Some typical values of the bandgap are 4.27 eV for CsPb₂Cl₅, 2.64 eV for Cs₂NaVCl₆, 4.17 eV for CsAgCl₂, 2.22 eV for Cu₆PS₅Cl, 4.37 eV for Cs₄PbCl₆ and 2.41 eV for CsPbBr2.4Cl0.6.